How wide is the bandgap in Al0.8Ga0.2Sb? It's about 1.49 eV.

How wide is the bandgap in KSb₅S₈? It's 1.82 eV.

Palladium diantimonide (PdSb₂) has no bandgap: it is a metal.

It takes about 4.3 eV to lift an electron across the bandgap of antimony trifluoride (SbF₃).